FeGeU is metallic, so its band gap is 0 eV.

The band gap of uranium dialuminide (UAl₂) is 0 eV, as it is metallic.

URuSn has a band gap of 0 eV. It is a metal.

Take the band gap of cesium hexachlorouranate(IV) (Cs₂UCl₆) to be around 3.17 eV.

UTl₃ is metallic, so its band gap is 0 eV.

Uranium(IV) oxide is characterized by a band gap of 2.1 eV.